| Crystal | E_g (eV) |
|---|---|
| Cs4HgSe4HO0.5 | 1.7 |
| AgH3C4IN | 2.92 |
| C7H8N2O2 | 2.49 |
| alane (AlH3) | 3.72 |
| Ba1.764H2.529I | 3.1 |
| MnAs3H4S6N | 2.08 |